Band gap
- CuS2: 0 eV
- LaTmS3: 1.6 eV
- Rb6Ta4S25: 2.35 eV
- SnS2: 2.2 eV
- PbTe0.55Se0.35S0.1: 0.32 eV
- SnP2S6: 2.3 eV
- Rb2Gd4Cu4S9: 1.94 eV
- CsBiGeS4: 2.28 eV
- Cs2Sn2S6: 2.44 eV
- V0.3333TiS2: 0 eV